Dy(FeGe)2
Gap: 0 eV

Lu(FeGe)2
Gap: 0 eV

FeGe2
Gap: 0 eV

Fe0.17ZrSe2
Gap: 0.43 eV